When SrCO3 (Pnma, 298.15 K) is measured, the standard entropy is 97.1 J/(mol K).
Researchers measured MnCO3 (R-3c, calcite type, 298.15 K) and found that its standard entropy is 98.05 J/(mol K).